Ba4Ga4SnSe12 is a semiconductor with a band gap of 2.16 eV. Ga0.999Eu0.001N possesses a band gap of about 3.39 eV. It takes 2.11 eV to lift an electron across the band gap of Cu0.735Ga0.71Ge0.285S2. The accepted value for the band gap of LiGa0.55In0.45Te2 is approximately 1.84 eV. CuGaSSe has a 2.08 eV band gap. It takes 3.57 eV to lift an electron across the band gap of LiGaSe2.